Table 8. Band-gap energy of some solids
Material	E_g (eV)
C14H8S2	3.25
MgAl2S4	4.14